Table 3. Forbidden gap of some solids
Material	E_g (eV)
scandium monocarbide	0
SnC2(SN)2	3.37
C14H8S2	3.25
BC2N	2.0
yttrium dicarbide (YC2)	0
manganese(II) carbodiimide (MnCN2)	3.4
Mo2Ti2AlC3	0
thorium sesquicarbide (Th2C3)	0
RbPbCO3F	4.1
C6Li	0